Forbidden gap
- RbZn2BO3Cl2: 6.26 eV
- PbBi2O6: 1.92 eV
- LaOBr: 5.35 eV
- Ba0.4Sr0.6Nb2O6: 3.35 eV